RuGe exhibits a band gap of 0.15 eV. The band gap of Si4P4Ru is about 1.9 eV. RuSi0.5Ge0.5 is a narrow-gap material. Its band gap is approximately 0.2 eV. Ruthenium ditelluride (RuTe2) ($E_g$ = 0.25 eV) is a narrow-gap material. RuSiTa is a metal, with no band gap. What is the band gap of LaRu4As12? It has none, as it is a metal.